| Compound | $E_g$ (eV) |
|---|---|
| Sn3Se5S | 1.41 |
| Hg3AsS4Cl | 2.41 |
| Ba8Sn4S15 | 2.31 |
| Ba2As2S5 | 2.02 |
| GeS0.15Se0.85 | 1.21 |
| NdS | 0 |